Laboratory data

formula, source, thermal conductivity [W/(m K)]
"Ag8GeS6 (Pna21, polycrystal, 300 K)", measured, 0.27
"Er2SiO5 (C2/c, polycrystal, 295 K)", measured, 2.7
"CaCuP (P63/mmc, polycrystal, subtracted, 340 K)", measured, 3.9
"Bi2SeS2 (Pnma, polycrystal, 99% dense, subtracted, 295 K)", measured, 0.87
"Cu3NbS3.2Se0.8 (P-43m, 323 K)", measured, 2.9
"SnPbS2 (Pnma, along a, 295 K)", measured, 0.65
"Si3N3.71O0.22 (Fd-3m, 295 K)", measured, 23
"CuGaTe2 (I-42d, polycrystal, 295 K)", measured, 8